What is the bandgap of TmNi2B2C? It has none, as it is a metal.

The bandgap in La3AsS5Br2 amounts to around 2.83 eV.

TiOBr is a semiconductor whose bandgap is 1.65 eV.

How wide is the bandgap in Pb3.0SBr2.6I1.5? It's approximately 2.33 eV.